Values from experiment

composition & method & unit cell \\
\hline
Ba1.012Ca0.988C2O6 (R-3m) & experiment & a = 5.08 Å \\
CuCrZrS4 (Fd-3m, ceramic, normal spinel, Cr and Zr randomly distributed on B sites, 300 K) & experiment & a = 10.17 Å \\
Ti2.58Al1.356Ni0.064 (P63/mmc) & experiment & a = 5.78 Å, c = 4.64 Å \\
FePt (P4/mmm, film, 45 nm) & experiment & c = 3.71 Å \\
Si0.104Ge0.896O2 (P3121) & experiment & a = 4.98 Å, c = 5.61 Å \\
H4CN (P21/c, 296 K) & experiment & 6.7 Å³ per atom \\
HoPt3 (Pm-3m) & experiment & a = 4.06 Å, 16.8 Å³ per atom \\
Al6Ru (Cmcm, powder, 295 K) & experiment & a = 7.49 Å, b = 6.56 Å, c = 8.97 Å \\
K2Mo4O13 (P-1) & experiment & 14.8 Å³ per atom \\
DyBi (Fm-3m, powder) & experiment & a = 6.25 Å \\
Hf2Cu2In (P42/mnm, polycrystal) & experiment & a = 7.16 Å, c = 6.77 Å \\
Tm2In (P63/mmc) & experiment & a = 5.27 Å, c = 6.62 Å, 26.6 Å³ per atom \\
H7C4N3O2 (P21/c, 293 K) & experiment & 8.9 Å³ per atom \\
YRh2 (Fd-3m) & experiment & a = 7.46 Å, 17.3 Å³ per atom \\
Gd4RhMg (F-43m) & experiment & a = 13.81 Å \\
LuVO4 (I41/amd, powder) & experiment & a = 7.03 Å, c = 6.23 Å \\
LuH3 (P-3c1, powder, hexagonal (hcp-LuH3)) & experiment & a = 6.18 Å, c = 6.44 Å \\
K2Na2Nd4Nb2O13 (C2/c, 294 K) & experiment & 15.3 Å³ per atom \\
K2Cu3Ge5O14 (P-1) & experiment & a = 6.19 Å, b = 7.15 Å, c = 7.85 Å \\
NiS1.48Se0.52 (Pa-3, 298 K) & experiment & a = 5.76 Å \\
C6H12PON3 (R3m) & experiment & a = 9.28 Å, c = 7.3 Å, 7.9 Å³ per atom \\
Sr2TaGaO6 (I4/m, 298 K) & experiment & a = 5.58 Å, c = 7.89 Å, 12.3 Å³ per atom \\
VIr3 (Pm-3m) & experiment & a = 3.81 Å, 13.8 Å³ per atom \\
AmBr3 (Cmcm, powder) & experiment & a = 4.06 Å, b = 12.66 Å, c = 9.14 Å \\
Mg2SiO4 (Fd-3m, powder) & experiment & a = 8.06 Å \\
Dy3GaFeS7 (P63, 293 K) & experiment & a = 9.59 Å, c = 6.11 Å, 20.3 Å³ per atom \\
SiO2 (Fd-3m) & experiment & a = 7.12 Å, 15.0 Å³ per atom \\
Be3N2 (P63/mmc) & experiment & a = 2.84 Å, c = 9.69 Å \\
Sn0.9Al0.1O2 (P42/mnm, nanostructure) & experiment & a = 4.73 Å, c = 3.17 Å \\
In2Sb2H16C4Se7N2 (C2/c, 296 K) & experiment & 15.9 Å³ per atom \\
H7C6SN (Pc, 203 K) & experiment & 10.4 Å³ per atom \\
Ag3AuSe2 (I4132, powder) & experiment & a = 9.96 Å \\